NiC2(SN)2 is a semiconductor with a band gap of around 2.5 eV.

E_g(Ag3SI (β)) = 1.11 eV.

CsCuTeS3's band gap is approximately 2.15 eV.

NdS is a metal (E_g = 0 eV).

The accepted value for the band gap of SbSBr is 2.22 eV.

Tl4GeS4 has a wider band gap (2.1 eV) than In6S7 (0.64 eV).

CuPb13Sb7S24 is a semiconductor whose band gap is around 1.44 eV.

Hf3SeS5's band gap is around 1.73 eV.

Another example is Cu2EuGeS4, with a band gap of approximately 2.32 eV.